Values from experiment

| compound | electron–phonon coupling constant, experimental |
|---|---|
| Ir (Fm-3m, McMillan) | 0.34 |
| CaPd2P2 (I4/mmm, McMillan) | 0.46 |
| Hg (R-3m, tunnelling) | 1.6 |
| NbAlNi2 (Fm-3m, McMillan) | 0.52 |
| LaRu4As12 (Im-3, McMillan) | 0.86 |
| ZrNi2Ga (Fm-3m, polycrystal, McMillan) | 0.55 |
| CuS2 (Pa-3, McMillan) | 0.47 |
| La3Al (Pm-3m, McMillan) | 0.88 |
| LiPd2Si (Fm-3m, ceramic, full Heusler L21, McMillan) | 0.49 |
| BiPt (P63/mmc, McMillan) | 0.53 |
| BaSn5 (P6/mmm, McMillan) | 0.65 |
| HfGeIr (Pnma, polycrystal, McMillan) | 0.65 |
| BaPb3 (R-3m, McMillan) | 0.64 |
| Pb0.65Bi0.35 (P63/mmc, tunnelling) | 2.1 |